Some typical values of the forbidden gap are 0.9 eV for Tl2Hg3Te4, 1.8 eV for Tl3SbS3, 1.2 eV for Tl2S, 1.95 eV for TlGaSnSe4, 2.05 eV for Tl2Hg3S4 and 1.4 eV for Cu2Tl2SnS4.